The band gap of KOs2O6 is 0 eV, as it is metallic. LaFePO is a metal (E_g = 0 eV). Silver aluminate (AgAlO2) is a semiconductor. Its band gap is approximately 2.95 eV. Sodium β-alumina possesses a band gap of approximately 6.0 eV. Sodium antimonate's band gap is about 3.6 eV. What is the band gap of Cs2LiVO4? It is 3.7 eV.